Band gap
- K2TeI6: 1.38 eV
- KMo6S8: 0 eV